Experiment gives PrPt3Si (P4mm, polycrystal, 295 K) a resistivity of 58 μΩ cm.
Experiments find that PdAu (Fm-3m, 293 K) has a resistivity of 24 μΩ cm.